Values from experiment

- SrPrCuS3 (Pnma, polycrystal): unit cell (experimental) a = 11.121 Å, b = 4.095 Å, c = 11.528 Å
- YbB12 (Fm-3m, 110 K): unit cell (experimental) a = 7.46 Å, 7.98 Å³ per atom
- NaMgBO3 (C2/c, 295 K): unit cell (experimental) 10.02 Å³ per atom
- SrAgSeF (P4/nmm): unit cell (experimental) c = 9.255 Å
- SrLaAlO4 (I4/mmm): unit cell (experimental) a = 3.756 Å
- Cs2CuCl4 (Pnma, orthorhombic, Pnma setting): unit cell (experimental) a = 9.77 Å, b = 7.61 Å, c = 12.41 Å
- SiO2 (P3221): unit cell (experimental) a = 4.9 Å, c = 5.4 Å, 12.48 Å³ per atom
- GdGa (Cmcm): unit cell (experimental) a = 4.339 Å, b = 11.01 Å, c = 4.106 Å
- Sr3CaS4 (Fm-3m): unit cell (experimental) a = 5.937 Å
- Nd2Ir2O7 (Fd-3m, powder, cubic pyrochlore, 4 K): unit cell (experimental) a = 10.359 Å
- Eu4Br6O (P63mc): unit cell (experimental) c = 7.497 Å
- Mn3Pd20P6 (Fm-3m): unit cell (experimental) a = 11.956 Å
- KNaNb2O6 (Amm2, 295 K): unit cell (experimental) a = 3.946 Å, b = 5.642 Å, c = 5.673 Å
- MgSiO3 (Pnma, 297 K): unit cell (experimental) a = 4.944 Å, b = 6.915 Å, c = 4.79 Å
- CsTaB2O6 (Pmn21): unit cell (experimental) a = 7.548 Å, b = 3.906 Å, c = 9.771 Å, 14.41 Å³ per atom
- ZnPdF6 (R-3): unit cell (experimental) a = 4.95 Å, c = 13.69 Å, 12.10 Å³ per atom
- Cd0.6Zn0.4S (P63mc): unit cell (experimental) a = 4.03 Å, c = 6.61 Å
- K3BiS3 (P213, 298 K): unit cell (experimental) a = 9.449 Å, 30.13 Å³ per atom
- Mn0.5Sb0.5O2 (P42/mnm): unit cell (experimental) a = 4.671 Å, c = 3.06 Å
- Co0.9Zn0.1Fe2O4 (Fd-3m): unit cell (experimental) a = 8.398 Å
- Zn0.8Cd0.2Te (F-43m): unit cell (experimental) a = 6.186 Å
- NdB7IO15 (P21/c, 100 K): unit cell (experimental) 14.29 Å³ per atom
- Fe2O3 (Ia-3, film): unit cell (experimental) a = 9.393 Å
- YMg2 (P63/mmc): unit cell (experimental) a = 6.02 Å, c = 9.74 Å, 25.47 Å³ per atom